Laboratory data

Q: What unit cell has been measured for Ag3Sb (Pmm2)?
A: a = 2.99 Å, b = 4.82 Å, c = 5.225 Å, 18.83 Å³ per atom.

Q: What unit cell has been measured for CeB6 (Pm-3m, simple cubic hexaboride)?
A: a = 4.132 Å.

Q: What unit cell has been measured for B2O3 (Cmc21)?
A: c = 4.129 Å.

Task: give the experimental result for Sm2FeCoO6 (Pnma).
Answer: unit cell a = 5.496 Å, b = 7.62 Å